| Crystal | $E_g$ (eV) |
|---|---|
| Tl2Sn(AsSe3)2 | 1.08 |
| Hg5Tl7 | 0 |
| Tl4SiSe4 | 1.7 |
| Tl2TeI6 | 1.47 |
| TlSbSe2 | 0.82 |
| TlS | 0.9 |